Laboratory data

formula & method & unit cell \\
\hline
Rb2B10H6O19 (P-1) & experiment & 10.92 Å³ per atom \\
Fe4.70Mg0.22Si3O12 (Pnma) & experiment & a = 10.25 Å, c = 4.81 Å \\